Band gap
- TiSiRu₂: 0.24 eV
- CaLa₄Ti₄O₁₅: 3.79 eV
- Ca₃Ti₂O₇: 3.94 eV
- Ti₃Se₄: 0 eV
- titanium oxybromide (TiOBr): 1.65 eV
- Gd₄Ti(SeO)₄: 0.38 eV